Another example is BaV2SeO8, with a forbidden gap of 2.13 eV.

Eg(Ca5Mg4(VO4)6) = 2.59 eV.